TaN is a metallic conductor, and has no band gap. CrTaO₄ is a semiconductor. Its band gap is 2.82 eV.